For PuRh3, the bandgap is zero. LaRh2As2 is a metallic conductor, and has no bandgap.